Niobium(V) iodide is a semiconductor with a band gap of 1.0 eV.

BiBr0.5I0.5 exhibits a band gap of around 0.1 eV.

Cs2NaScI6 has a wider band gap (3.1 eV) than TeI (α) (1.32 eV).